The conduction band of cesium hexachlorouranate(IV) lies about 3.17 eV above its valence band.

UPS is a metal (E_g = 0 eV).

UCoGe is a metallic conductor, and has no energy gap.

UAu2In is metallic, so its energy gap is 0 eV.

UGe3 has an energy gap of 0 eV. It is a metal.

URhSi is a metal (E_g = 0 eV).

The energy gap of C2RhU2 is 0 eV, as it is metallic.

What is the energy gap of U6Ni? It has none, as it is a metal.

Uranium beryllide is a metallic conductor, and has no energy gap.

How wide is the energy gap in ZnTm2S4? It's 3.6 eV.